## Ca2.99Mg0.01Fe1.92Al0.08Si3O12 (Ia-3d)
Lab-measured results
longitudinal speed of sound: 8.51 km/s

## SrRuO3 (Pnma, at 97% of the theoretical density, at room temperature, by ultrasonic pulse-echo, on a sintered polycrystal)
Lab-measured results
longitudinal speed of sound: 6.31 km/s

## CuGaTe2 (I-42d, polycrystal)
Lab-measured results
longitudinal speed of sound: 3.985 km/s

## SrRuO3 (Pnma, polycrystal, 295 K)
Lab-measured results
longitudinal speed of sound: 6.312 km/s

## ZnFe2O4 (Fd-3m)
Lab-measured results
longitudinal speed of sound: 7.276 km/s

## InGeTe3 (R-3, polycrystal)
Lab-measured results
longitudinal speed of sound: 2.573 km/s

## Ce (Fm-3m)
Lab-measured results
longitudinal speed of sound: 2.33 km/s

## ZrCoSb (F-43m, ceramic, half-Heusler)
Lab-measured results
longitudinal speed of sound: 5.488 km/s

## InGeTe3 (R-3, polycrystal)
Lab-measured results
longitudinal speed of sound: 2.842 km/s

## LiBr (Fm-3m, at 298 K)
Lab-measured results
longitudinal speed of sound: 3.62 km/s

## EuAgSb (P63/mmc, ceramic, hexagonal, Ag site fully occupied)
Lab-measured results
longitudinal speed of sound: 3.43 km/s

## Cu2Ga0.07Ge0.93Se3 (Imm2, 295 K)
Lab-measured results
longitudinal speed of sound: 3.34 km/s

## Mg2SiO4 (Imma)
Lab-measured results
longitudinal speed of sound: 9.69 km/s

## B4C (R-3m, polycrystal)
Lab-measured results
longitudinal speed of sound: 14.14 km/s

## VSi2 (P6422)
Lab-measured results
longitudinal speed of sound: 8.757 km/s

## ZrSbIr (F-43m, polycrystal, 97% dense, 295 K)
Lab-measured results
longitudinal speed of sound: 4.479 km/s

## Sn (I41/amd, polycrystal, 295 K)
Lab-measured results
longitudinal speed of sound: 3.32 km/s

## CaH4SO6 (C2/c, from the elastic moduli and density)
Lab-measured results
longitudinal speed of sound: 5.2 km/s

## Nd (P63/mmc)
Lab-measured results
longitudinal speed of sound: 2.84 km/s

## KI (Fm-3m, at 298 K)
Lab-measured results
longitudinal speed of sound: 2.62 km/s

## V (Im-3m, polycrystal)
Lab-measured results
longitudinal speed of sound: 6.017 km/s

## Fe3S (I-4, powder, tetragonal, magnetic, 300 K)
Lab-measured results
longitudinal speed of sound: 5.482 km/s

## V5Si3 (I4/mcm, by ultrasonic measurement)
Lab-measured results
longitudinal speed of sound: 7.82 km/s

## K8Zn15.5Cu2.5Sb28 (Pm-3n, ceramic, 94.2% dense, type-I clathrate, cubic)
Lab-measured results
longitudinal speed of sound: 3.418 km/s